PbFe0.5Nb0.5O3 has a 2.67 eV band gap. Another example is Ag2PbSiS4, with a band gap of 1.87 eV. The band gap of Sr1.31Pb0.69GeSe4 (1.65 eV) is narrower than that of RbPb2Cl5 (4.83 eV). Pb19As26S58 is a semiconductor with a band gap of 1.59 eV. The conduction band of Pb5Sb8S17 lies 1.5 eV above its valence band.